Cu₄SnS₄ is a semiconductor. Its energy gap is around 0.92 eV.

What is the energy gap of Nb₃Sn₂? It has none, as it is a metal.

The energy gap of RbSnAsS₅ is 2.07 eV.

Sn₃Sb₂ is a metal (Eg = 0 eV).

SnS0.34Se1.66 has an energy gap of 1.41 eV.

The accepted value for the energy gap of SnTe is around 0.18 eV.

The energy gap of Sn₃Se₅S is about 1.41 eV.

The energy gap of Ba₄Ga₄SnSe₁₂ is 2.16 eV.

Cs₂SnCl₆ exhibits an energy gap of approximately 3.9 eV.

Pd₃Sn₂ is a metal (Eg = 0 eV).